The band gap of LiAg3(RuO3)2 (0.1 eV) is narrower than that of BaLa2ZnO5 (4.7 eV).